Experimental results

In the laboratory, Mn2FeC14O14 (C2/m) shows a unit cell of 16.00 Å³ per atom.

In the laboratory, C5H9N9 (P21/m, 200 K) shows a unit cell of 9.32 Å³ per atom.

In the laboratory, Ca3VN3 (Cmcm) shows a unit cell of a = 8.544 Å, b = 10.38 Å, c = 5.064 Å, 16.04 Å³ per atom.

In the laboratory, RbNa2Si17 (Fd-3m) shows a unit cell of a = 14.74 Å, 20.02 Å³ per atom.

According to lab measurements, Na2S2O3 (P21/c) has a unit cell of 16.00 Å³ per atom.

According to lab measurements, RbLaW2O8 (C2/m) has a unit cell of 14.68 Å³ per atom.

According to lab measurements, PbClF (P4/nmm) has a unit cell of a = 4.106 Å, c = 7.226 Å, 20.31 Å³ per atom.

According to lab measurements, LuAlB4 (Pbam) has a unit cell of a = 5.906 Å, b = 11.44 Å, c = 3.48 Å, 9.80 Å³ per atom.

According to lab measurements, Sr3Ti1.8Fe0.2O6.965 (I4/mmm) has a unit cell of a = 3.899 Å, c = 20.334 Å.

According to lab measurements, Cs2SnCl6 (Fm-3m, powder) has a unit cell of a = 10.355 Å.

According to lab measurements, Ba0.85Sr0.15TiO3 (P4mm) has a unit cell of a = 3.978 Å, c = 3.994 Å.

According to lab measurements, CaFeClO2 (C2/m) has a unit cell of a = 9.999 Å, b = 3.828 Å, c = 8.712 Å.

According to lab measurements, MgC6O14N8H14 (P-1, 150 K) has a unit cell of 9.83 Å³ per atom.

In the laboratory, Ba0.998Bi0.001K0.001ScO2F (Pm-3m) shows a unit cell of a = 4.168 Å.

According to lab measurements, Gd2TeO2 (I4/mmm) has a unit cell of a = 3.962 Å, c = 12.532 Å, 19.67 Å³ per atom.

According to lab measurements, Cs4Mg3H10 (Cmce, powder) has a unit cell of a = 6.257 Å, b = 14.743 Å, c = 13.791 Å.

According to lab measurements, KWOI4 (P21/c) has a unit cell of a = 8.951 Å, b = 14.703 Å, c = 7.766 Å.

According to lab measurements, Ta2N (P-31m) has a unit cell of a = 5.285 Å, c = 4.919 Å.

According to lab measurements, Fe3Si (Fm-3m) has a unit cell of a = 5.653 Å.

According to lab measurements, Ti0.2Zr0.8Co (Pm-3m) has a unit cell of a = 3.159 Å.

In the laboratory, CaCO3 (R-3c) shows a unit cell of a = 4.99 Å, c = 17.069 Å, 12.27 Å³ per atom.

In the laboratory, Gd2Ti2O7 (Fd-3m, powder, cubic pyrochlore) shows a unit cell of a = 10.184 Å.

In the laboratory, H16PtC6N4Cl4O2 (P-1, 150 K) shows a unit cell of 10.96 Å³ per atom.

In the laboratory, CuH15C6N2Cl3O (Pnma, 298 K) shows a unit cell of a = 15.729 Å, b = 9.041 Å, c = 7.795 Å, 9.90 Å³ per atom.

According to lab measurements, UNi2 (P63/mmc) has a unit cell of a = 4.966 Å, c = 8.252 Å, 14.69 Å³ per atom.

According to lab measurements, Co(MoS2)2 (C2/m) has a unit cell of a = 13.091 Å, b = 3.277 Å, c = 5.897 Å.

According to lab measurements, Ba3Tm2O5Cl2 (I4/mmm, 200 K) has a unit cell of a = 4.36 Å, c = 24.567 Å.

According to lab measurements, CaBi2 (Cmcm, powder, orthorhombic ZrSi2 type, 300 K) has a unit cell of a = 4.696 Å, b = 17.081 Å, c = 4.611 Å.

According to lab measurements, C3H7O3N2 (P21/c, 297 K) has a unit cell of 9.43 Å³ per atom.

According to lab measurements, C12H10Br2N4Pb (P-1, 100 K) has a unit cell of 13.54 Å³ per atom.

In the laboratory, Hf6Pt1.42Al5.58 (R-3m, W6Fe7 type, rhombohedral, hexagonal setting) shows a unit cell of a = 5.3 Å, c = 29.065 Å.

In the laboratory, Ag2HgSI2 (Cmc21) shows a unit cell of a = 13.844 Å, b = 7.47 Å, c = 7.103 Å, 30.60 Å³ per atom.